For Cd0.2995Hg0.7005Te, the band gap is 0.23 eV.

The accepted value for the band gap of Zn0.05Cd0.95S is 2.48 eV.